The band gap is 2.08 eV for CsPbPSe₄, 0.9 eV for Ag₃AuSe₂, 1.09 eV for CuInS0.8Se1.2, 0.84 eV for CdTl₂Se₄, 3.49 eV for Pb₂Se₂O₇, 0 eV for Pd₃Bi₂Se₂, 3.9 eV for CuSeO₃, 1.43 eV for Ba₂AsSbSe₅, 1.21 eV for TlInSe₂ and 1.86 eV for Sr₂GaO₃CuSe.